What is the bandgap of Nb2AlC? It has none, as it is a metal. Niobium(V) oxide is characterized by a bandgap of around 3.4 eV. Nb4Sn is a metal, with no bandgap. The conduction band of Sr2GaNbO6 lies about 3.8 eV above its valence band. The bandgap of Nb5Ge3 is 0 eV, as it is metallic. Eg(cerium orthoniobate (CeNbO4)) = 3.25 eV.